Experiments find that CePdGa6 (P4/mmm, in the basal plane, fitted above 100 K, from a Curie–Weiss fit, on a single crystal) has an effective paramagnetic moment of 2.5 μB.
Experiments find that CePd2As2 (I4/mmm, along c, fitted from 300 to 400 K, from a Curie–Weiss fit, on a single crystal) has an effective paramagnetic moment of 2.6 μB.